NaCu5S3 has a 0.49 eV band gap. Consider cuprous azide (CuN3), which has a band gap of 4.17 eV. Copper nitride ($E_g$ = 1.75 eV) is a semiconductor. For Cu0.88Ag0.1InTe2, the band gap is approximately 0.96 eV. With a band gap of approximately 3.5 eV, copper scandium oxide is a wide-gap material. The band gap in Cu2PbO2 amounts to 1.7 eV.